Some typical values of the forbidden gap are 1.91 eV for potassium trivanadate (KV3O8), 1.46 eV for KCu3S2, 2.17 eV for KInSn2S6, 1.85 eV for KHgSbSe3, 7.4 eV for potassium bromide, 4.1 eV for K2BaP2S6, 0.35 eV for potassium dithioferrate, 2.17 eV for potassium hexabromotellurate, 1.82 eV for KSb5S8 and 3.7 eV for potassium triniobate (KNb3O8).